Values from experiment

formula	Young's modulus (experimental) [GPa]
Er (P63/mmc)	70
Yb2Si2O7 (C2/m)	162
Ce (Fm-3m, polycrystal)	36.7
Ti2SnC (P63/mmc)	207.4
Ti2Zr3C2N3 (Fm-3m)	460
Lu2O3 (Ia-3, powder)	204
PuO2 (Fm-3m, polycrystal)	249
TiC0.86N0.10 (Fm-3m, 290 K)	440